Experimental results

BiOCl (P4/nmm, powder, tetragonal, UV/Vis diffuse reflectance) | measured | band gap 3.25 eV
CsAgPSe3 (P21/c, powder, diffuse reflectance, 295 K) | measured | band gap 2.55 eV
Se (P3121) | measured | band gap 1.85 eV
Bi0.46Sb1.54Se2.73S0.27 (Pnma, nanostructure, diffuse reflectance) | measured | band gap 1.05 eV
Cu3NO0.396 (Pm-3m, film, optical band gap) | measured | band gap 1.45 eV
LiNbO3 (R3c, optical absorption edge) | measured | band gap 3.97 eV
ZnO (P63mc, film, Tauc plot from transmission and reflection, 295 K) | measured | band gap 3.34 eV
Tl2CdGeSe4 (I-42m, polycrystal, optical absorption, 300 K) | measured | band gap 1.52 eV
Cu3SbSe4 (I-42m, polycrystal, Goldsmid-Sharp thermal gap from the measured Seebeck maximum) | measured | band gap 0.3 eV
Th3P4 (I-43d, experimental value quoted from Schoenes et al. (1983) and the Gmelin handbook) | measured | band gap 0.44 eV
Ni3(PO4)2 (P21/c, powder, diffuse reflectance (Tauc plot and derivative) of the O-to-Ni charge-transfer edge) | measured | band gap 4.74 eV
TmTe (Fm-3m) | measured | band gap 0.35 eV
Zn2GeO4 (R-3, nanostructure, rhombohedral, photoluminescence excitation, 4 K) | measured | band gap 4.76 eV
CsTaWO6 (Fd-3m, diffuse reflectance) | measured | band gap 3.5 eV
PtSb2 (Pa-3, 10 K) | measured | band gap 0.11 eV
TlInSe2 (I4/mcm, thermal gap from electrical transport) | measured | band gap 1.12 eV
BiOI (P4/nmm, powder, tetragonal, UV-vis diffuse reflectance) | measured | band gap 1.74 eV
Lu0.5Tm0.5VO4 (I41/amd, diffuse reflectance) | measured | band gap 3.66 eV
TeO2 (P41212, powder, diffuse reflectance, 295 K) | measured | band gap 3.58 eV
CuBiSCl2 (Cmcm, polycrystal, optical transmission) | measured | band gap 1.44 eV
Sr2Ni0.6Zn0.4TeO6 (C2/m, diffuse reflectance, 298 K) | measured | band gap 3.8 eV
GaN0.92Sb0.08 (P63mc, film, UV-Vis Tauc plot) | measured | band gap 1.5 eV
NaSbS2 (Fm-3m, optical absorption) | measured | band gap 1.46 eV
AgInSe2 (I-42d, polycrystal, optical transmittance, 295 K) | measured | band gap 1.2 eV